KCa2Fe4As4F2
Band gap: 0 eV

KTiAsO5
Band gap: 3.29 eV

KTaO3 (perovskite)
Band gap: 3.57 eV

KThCuS3
Band gap: 2.95 eV